Bi₂Te₂Se's band gap is 0.3 eV.

MnCdTe₂ possesses a band gap of 2.1 eV.